| Compound | Band gap (eV) |
|---|---|
| Na₂Ga₂SnS₆ | 2.29 |
| ErMn₆Sn₆ | 0 |
| Cs2SnCl4.25Br1.75 | 3.77 |
| Ni₃Sn | 0 |
| Sn1.03Te | 0.21 |
| tin(IV) iodate (Sn(IO₃)₄) | 3.96 |
| YbNiSn | 0 |
| NaSn₂As₂ | 0 |
| CeRhSn₂ | 0 |
| Si0.068Ge0.916Sn0.016 | 0.71 |